Chromium thiobromide (CrSBr) and CsSn₂Br₅ have band gaps of 1.5 and 3.3 eV, respectively.